| compound | value [mJ/(mol K^2)], measured |
|---|---|
| VB2 (P6/mmm): Electronic specific-heat coefficient gamma (proportional to the density of states at the Fermi level; the alloy is metallic) with half of the V replaced by Ti, Ti0.5V0.5B2, per mole of metal atoms. Ti lowers it: the same study gives 4.84 for pure VB2 and 1.08 for TiB2 | 2.97 |